For Cd₂GaAgS₄, $E_g$ = 2.28 eV. Thallium tetrathiophosphate is known to have an energy gap of 2.2 eV. It takes 2.0 eV to lift an electron across the energy gap of SiSn₂S₄. The valence and conduction bands of Cu₃AsS₄ are separated by about 1.24 eV.